Reported measurements

As measured, Ag (Fm-3m, polycrystal) is found to have a transverse speed of sound of 1.7 km/s.
As measured, ZnO (P63mc) is found to have a transverse speed of sound of 2.8 km/s.
As measured, Cu2.91Ag0.09SbSe4 (I-42m, 97.8% dense, 295 K) is found to have a transverse speed of sound of 2 km/s.
As measured, Y2O3 (Ia-3, polycrystal, 99.99% dense) is found to have a transverse speed of sound of 3.7 km/s.